CsSn0.66Ge0.34Br3
Bandgap: 1.9 eV

CsBi₂
Bandgap: 0 eV

Cs₂PtI₆
Bandgap: 1.3 eV

CsB₃O₅
Bandgap: 7.42 eV

CsMgCl₃
Bandgap: 8.5 eV

Cs₂CdGe₃S₈
Bandgap: 3.38 eV

CsBa₂GeS₄Cl
Bandgap: 3.33 eV

CsHgGdSe₃
Bandgap: 2.54 eV

Cs2SnI5.28Br0.72
Bandgap: 1.29 eV

CsGaSnS₄
Bandgap: 3.02 eV